Experimental results

formula	unit cell (measured)
CaPH5O6 (Cc, 300 K)	9.47 Å³ per atom
CeIrAl4Si2 (P4/mmm, powder, tetragonal, EuIrAl4Si2-type)	a = 4.236 Å, c = 8.043 Å